The accepted value for the forbidden gap of Ag₅IO₆ is 1.4 eV. With a forbidden gap of about 0.2 eV, BiI0.3Br0.7 is a narrow-gap material. The forbidden gap in CuI amounts to 3.0 eV. AgIO₄'s forbidden gap is 1.69 eV. For Cs2SnI3.18Br2.82, Eg = 1.52 eV. Rb₂TeI₆ is characterized by a forbidden gap of approximately 1.43 eV.